Measured properties

[experimental] Dy (P63/mmc, 49 K): unit cell = a = 3.584 Å, c = 5.668 Å, 31.53 Å³ per atom
[experimental] C10H8CdI2N2 (Cmmm, 293 K): unit cell = a = 11.828 Å, b = 13.153 Å, c = 4.175 Å, 14.12 Å³ per atom
[experimental] Gd3Sn3Au7 (P63/m, 296 K): unit cell = a = 8.185 Å, c = 9.415 Å, 21.01 Å³ per atom
[experimental] Cs3Sb2I9 (P-3m1): unit cell = a = 8.42 Å, c = 10.386 Å
[experimental] CoC6O4N8H6 (C2/c, 293 K): unit cell = 10.05 Å³ per atom
[experimental] CoSi2 (Fm-3m): unit cell = a = 5.365 Å
[experimental] AgNiO2 (P63/mmc, powder): unit cell = a = 2.937 Å, c = 12.237 Å
[experimental] Fe3GeTe2 (P63/mmc, 295 K): unit cell = a = 3.991 Å, c = 16.336 Å
[experimental] Ba2WO3F4 (Cc): unit cell = c = 7.183 Å
[experimental] LiFePO4 (Pnma, powder): unit cell = a = 10.336 Å, b = 6.007 Å, c = 4.695 Å
[experimental] C6H8N4S (C2/c, 293 K): unit cell = 9.95 Å³ per atom
[experimental] Hf2CS (P63/mmc, powder, 303 K): unit cell = c = 12.014 Å